CrAg(PS3)2 possesses a band gap of approximately 1.32 eV. The accepted value for the band gap of Hf3SeS5 is approximately 1.73 eV. The conduction band of Cu3AsS4 lies 1.24 eV above its valence band. Iron silicon sulfide (Fe2SiS4) is known to have a band gap of about 1.54 eV.